KC6
Band gap: 0 eV

CBTi
Band gap: 3.36 eV

Ca(ZnSb)2
Band gap: 0.26 eV

Ca0.95Mn0.05MoO4
Band gap: 3.76 eV

Ca2CdAs2
Band gap: 1.0 eV

calcium titanium oxide (CaTiO3)
Band gap: 3.5 eV